Reported measurements

By experiment, one obtains for NdTaO4 (C2/c, powder, 298.15 K) a heat capacity of 121.4 J/(mol K).
By experiment, one obtains for ZnO (P63mc, 298.15 K) a heat capacity of 40.42 J/(mol K).
By experiment, one obtains for Pr2Hf2O7 (Fd-3m, powder, cubic pyrochlore, 300 K) a heat capacity of 228 J/(mol K).
By experiment, one obtains for TiC (Fm-3m, 298 K) a heat capacity of 34.3 J/(mol K).
By experiment, one obtains for ZrB2 (P6/mmm, 298.15 K) a heat capacity of 48.24 J/(mol K).
By experiment, one obtains for Na2Ti3O7 (P21/m, 300 K) a heat capacity of 230 J/(mol K).
Measurements on Al2O3 (R-3c, corundum, 300 K) yield a heat capacity of 78.6 J/(mol K).
Measurements on RbClO3 (R3m, 298.15 K) yield a heat capacity of 103.2 J/(mol K).
By experiment, one obtains for Re2O7 (P212121, 298.15 K) a heat capacity of 166.1 J/(mol K).
By experiment, one obtains for In (I4/mmm, 298.15 K) a heat capacity of 26.7 J/(mol K).
By experiment, one obtains for CaAlSiO4F (C2/c, powder, 300 K) a heat capacity of 137.4 J/(mol K).
By experiment, one obtains for CuAsO5.5H4 (P-1, powder, triclinic pushcharovskite, 298.15 K) a heat capacity of 174 J/(mol K).